It takes 1.88 eV to lift an electron across the band gap of Gd2Ti2S2O5. For AsI3(S8)3, the band gap is 2.31 eV. What is the band gap of Nb2SC? It has none, as it is a metal. Consider Na2Zn2S3, which has a band gap of around 3.6 eV.